| Material | Band gap (eV) |
|---|---|
| MoVC | 0 |
| C30H38N2O2S2 | 2.52 |
| Mo2Ti2AlC3 | 0 |
| SrC6 | 0 |
| LaPd2B2C | 0 |
| C2CoTh | 0 |
| V8C7 | 0 |
| W2C | 0 |
| CH6BF4N3 | 6.42 |
| C6Li | 0 |